Table 1. Bandgap of some solids
Material	E_g (eV)
BaHf0.64Zr0.36S3	1.96
Ba2N	0
BaTeO3 (P21/m)	3.7
Ba2ZnTeO6	3.52
BaBiBS4	2.34
Ba5(BO3)3F	5.3
Ba2Mg(BO2)6	6.97
BaNb2P2O11	3.55
Ba2Cd(BO2)6	4.59
Ba3Zn6(TeO6)(Si2O7)2	4.4